Table 3. Energy gap of some solids
Material	Eg (eV)
gadolinium aluminium borate	7.08
SrLiAl3N4	4.7
Al4SiO8	7.7
Ca5Al2Sb6	0.5
BaFe2Al9	0
aluminium phosphide	2.45
calcium thioaluminate	4.63
zinc aluminum selenide	3.5
MnAl6	0
Al2O3 (sapphire)	9.0